| Compound | Band gap (eV) |
|---|---|
| InSn | 0 |
| In3As2P | 0.7 |